Ta₃PbS₆ is a metal ($E_g$ = 0 eV). Sodium tantalate is known to have a band gap of about 4.0 eV. Take the band gap of calcium tantalum oxynitride to be about 2.4 eV. The band gap of LaTaO₂N is 1.9 eV.